The bandgap is 2.5 eV for cobalt chromite, 1.7 eV for YVO₃, 2.4 eV for Sr₃Sc₂Ag₂Se₂O₅, 1.69 eV for CeV₂BiO₈, 3.65 eV for CsCa₂Nb₃O₁₀, 5.1 eV for SnB₂O₃F₂, 2.4 eV for cerium sesquioxide (Ce₂O₃), 3.37 eV for MgTi₂(PO₅)₂, 0.9 eV for bismuth manganese trioxide (BiMnO₃) and 3.67 eV for Pb₂NbO₂(SeO₃)₂Cl.